Reported measurements

[experimental] Mg(FeGe)6 (P6/mmm): unit cell = a = 5.067 Å, c = 8.047 Å
[experimental] ScV0.4P0.6O4 (I41/amd): unit cell = a = 6.651 Å, c = 5.925 Å
[experimental] Nd0.8Gd0.2AlO3 (Pnma, 295 K): unit cell = c = 5.315 Å
[experimental] Rb2CrH12S2O14 (P21/c, 293 K): unit cell = 11.29 Å³ per atom